Measured properties

compound	value (lab-measured) [wt%]
NbSe2 (P63/mmc, powder): Share of NbSe2 that changes from the 2H to the 4Hb polytype when 3% of the Nb is replaced by Ti (Rietveld estimate for powder annealed at 850 degC; with 0.5% Ti it stays mainly 2H)	86